Forbidden gap
- Li0.5Zn0.5Ge1.5Ga0.5N3: 3.27 eV
- LiBO₂: 7.56 eV
- LiEuPSe₄: 2.0 eV
- Li₂SrTa₂O₇: 3.9 eV
- Li₂WO₄: 4.1 eV
- Li0.6Ag0.4GaS2: 3.4 eV